The band gap is 3.4 eV in CsPb2Br5, against 2.94 eV in RbPb2Br4I.